{"formula": "CuI (P-3m1, 643.9 K): Enthalpy of transition from zinc-blende CuI to the hexagonal (P-3m1) beta phase at 643.9 K and ambient pressure, H(beta) minus H(zinc blende) per mole of CuI; positive means zinc blende is lower", "source": "measured", "value [kcal/mol]": 1.18}
{"formula": "TiO2 (Pbca, powder, 971 K): Enthalpy of transformation of brookite (Pbca) to rutile at 971 K, H(rutile) minus H(brookite) per mole of TiO2, uncertainty 0.09; negative means rutile lies lower (the same study gives -0.78 kcal/mol for anatase to rutile)", "source": "measured", "value [kcal/mol]": -0.17}
{"formula": "HgTe (F-43m): Regular-solution interaction parameter W of solid HgTe(1-x)Se(x), with excess Gibbs energy of mixing W x(1-x) per mole of formula units (positive means mixing is unfavourable), fitted to the measured HgTe-HgSe liquidus", "source": "measured", "value [kcal/mol]": 0.7}
{"formula": "Nb (Im-3m): Activation energy for diffusion of dilute interstitial C in bcc niobium (migration barrier per mole of C, positive), from an Arrhenius fit over 930 to 1800 °C", "source": "measured", "value [kcal/mol]": 37.9}